K3Ta3B2O12 is characterized by a band gap of about 4.0 eV.

KLaTiO4 is characterized by a band gap of 4.09 eV.